Ir2Ga9 is a metal, with no band gap. For Sr2CeIrO6, the band gap is 0.3 eV. What is the band gap of ZrIr2? It has none, as it is a metal. The band gap of Ir4Sc5Si10 is 0 eV, as it is metallic. SrIrO3 is a metal ($E_g$ = 0 eV). $E_g$(Sr2IrO4) = 0.62 eV.